Table 9. Band gap of some solids
Material	E_g (eV)
LaIrGe3	0
SrCdGeS4	2.6
Ag2SrGeS4	1.73
Cu2MnGeS4	2.21
Mg2Ge0.4Si0.6	0.75
molybdenum digermanide	0
Ge0.946Sn0.054	0.61
Ag2PbGeS4	1.68
Cr3Ge	0
Rb4GeP4S12	3.0